Cs2HfCl6 possesses a band gap of approximately 5.6 eV. Cs2PbI2Cl2 has a 3.04 eV band gap. The band gap is 2.42 eV in CsSnBrCl2, against 1.65 eV in CsSnIBr2.